Measured properties

Er (P63/mmc, 43 K) by measurement -> unit cell a = 3.55 Å, c = 5.59 Å, 30.50 Å³ per atom
YbSi2 (I41/amd) by measurement -> unit cell a = 3.987 Å, c = 13.541 Å
CeMnSbO (P4/nmm, powder, 300 K) by measurement -> unit cell c = 9.503 Å
Eu(FeAs)2 (I4/mmm, 295 K) by measurement -> unit cell a = 3.924 Å, c = 12.105 Å
SmPtMg (P-62m) by measurement -> unit cell a = 7.439 Å, c = 4.098 Å
H16C10S4N2O3 (C2/c, 300 K) by measurement -> unit cell 11.05 Å³ per atom
SrCo1.88Ni0.12As2 (I4/mmm) by measurement -> unit cell a = 3.957 Å, c = 11.618 Å
Na2Al2B2O7 (P-31c) by measurement -> unit cell a = 4.811 Å, c = 15.278 Å, 11.78 Å³ per atom
Tb4CoB13 (P4/mnc) by measurement -> unit cell a = 7.235 Å, c = 7.535 Å, 10.96 Å³ per atom
Mn4FeGe3 (P63/mcm) by measurement -> unit cell a = 7.138 Å
H5C2N2O3 (P21/c, 80 K) by measurement -> unit cell 8.86 Å³ per atom
DyAl3(BO3)4 (R32, 100 K) by measurement -> unit cell a = 9.294 Å, c = 7.235 Å